Table 8. Band gap of some solids
Material	$E_g$ (eV)
PbBi2Se4	0.32
EuErCuSe3	1.79
SnZrSe3	1.07
CuGaSSe	2.08
Ni3Se4	0
Cu1.1Al0.9Se1.9	2.61
RbAgSe4	1.58
K2ZnSn2Se6	1.71
Zn0.25Mn0.75Ga2Se4	2.52
SnSe0.87S0.1I0.03	0.93